The gap of Li2BaGeS4 is about 3.66 eV. Going from Li2HgSnSe4 to Li3GaP2, the gap rises from 1.93 eV to 2.18 eV. The accepted value for the gap of Li0.02Mg0.99Zr0.99N2 is 2.0 eV.